Some typical values of the band gap are 4.6 eV for La₃TaO₇, 3.97 eV for LiNb0.55Ta0.45O3, 1.8 eV for barium tantalum oxynitride, 0 eV for Ta₂Ge, 0 eV for Ta₃Ir, 0 eV for tantalum digermanide, 0.26 eV for (TaSe₄)₂I, 4.0 eV for sodium tantalum oxide, 2.21 eV for Rb₃Ta₂AsS₁₁ and 0 eV for TaSSe.